Band gap
- YNi4B: 0 eV
- CeNiAsO: 0 eV
- UNi2Si2: 0 eV
- NiTe2: 0 eV
- NiPS3: 1.6 eV
- CeNi2Ge2: 0 eV